Cobaltic oxide possesses a gap of 1.8 eV.

UCoGa5 has a gap of 0 eV. It is a metal.

For YCoC, the gap is zero.

Dicobalt silicide (Co2Si) has a gap of 0 eV. It is a metal.

Co(SiP)3 is characterized by a gap of 1.46 eV.

Ti4Co2O is a metal, with no gap.

Cobalt triantimonide (CoSb3) has a gap of 0.23 eV.

With a gap of 4.88 eV, lead(II) chloride is a wide-gap material.

CsSnCl2.7Br0.3 is a semiconductor with a gap of approximately 2.71 eV.

The gap of diyttrium trichloride is approximately 1.14 eV.